CoTa₃S₆ is a metallic conductor, and has no gap.

Rb₂Hg₆S₇ is known to have a gap of 1.55 eV.

CuInS0.8Se1.2 possesses a gap of around 1.09 eV.

What is the gap of TaSSe? It has none, as it is a metal.

K₁₀Zn₄Ge₄S₁₇ is a wide-gap material. Its gap is 3.34 eV.

Consider EuS, which has a gap of around 1.65 eV.